The band gap is 2.79 eV for K2Au4CdS4, 2.49 eV for Cs2CdGe3Se8, 0 eV for Cd3Mg, 1.15 eV for Cd(InTe2)2, 2.16 eV for Cs2CdSn3Se8, 1.58 eV for Cd0.877Zn0.123Te, 3.26 eV for Li2CdSnS4, 0.73 eV for LaCd3P3, 4.59 eV for Ba2Cd(BO2)6 and 1.0 eV for CdP4.